Ge0.914Sn0.086 (E_g = 0.59 eV) is a semiconductor. Another example is GePb4Se5, with a band gap of about 0.35 eV. The valence and conduction bands of K2Ag2GeSe4 are separated by approximately 2.0 eV. Y5Ge3 is a metal (E_g = 0 eV). Cu2BaGeS4's band gap is around 2.49 eV. E_g(Tl2GeTe5) = 0.17 eV. CuY3GeS7 has a 2.12 eV band gap. Cr3Ge is a metallic conductor, and has no band gap. CeFe2Ge2 is a metal (E_g = 0 eV). Mn3Ge has a band gap of 0 eV. It is a metal.